Another example is Zn(OH)F, with a bandgap of 3.6 eV. PbSbO2I possesses a bandgap of 2.48 eV. Consider Bi2Mo2O9, which has a bandgap of 3.1 eV. PbHg3Ti4O12 has a bandgap of 2.12 eV.